Measured properties

NaTiSi2O6 (C2/c, 220 K) by measurement -> unit cell 10.9 Å³ per atom
TiSe (Pnma) by measurement -> unit cell a = 6.46 Å, b = 3.49 Å, c = 6.22 Å, 17.6 Å³ per atom
AgC4O3N2H7 (C2221, 296 K) by measurement -> unit cell a = 7.42 Å, b = 8.01 Å, c = 21.53 Å, 9.4 Å³ per atom
NdPtCd (P-62m, powder) by measurement -> unit cell c = 4.03 Å
RbRhF6 (R-3, powder) by measurement -> unit cell c = 7.62 Å
Ti2FeS4 (C2/m, powder) by measurement -> unit cell c = 5.93 Å
Sr3UO6 (P21) by measurement -> unit cell 15.7 Å³ per atom
EuSi2Au2 (I4/mmm) by measurement -> unit cell a = 4.36 Å, c = 10.12 Å, 19.3 Å³ per atom
NaMgPO4 (P212121) by measurement -> unit cell a = 6.82 Å, b = 8.83 Å, c = 15.25 Å, 10.9 Å³ per atom
TmZnGe (P63/mmc, polycrystal) by measurement -> unit cell a = 4.19 Å, c = 15.31 Å
ZrSe3 (P21/m, powder, monoclinic quasi-1D ZrSe3, 300 K) by measurement -> unit cell a = 5.42 Å, b = 3.75 Å
PtCoO2 (R-3m, delafossite) by measurement -> unit cell a = 2.82 Å, c = 17.8 Å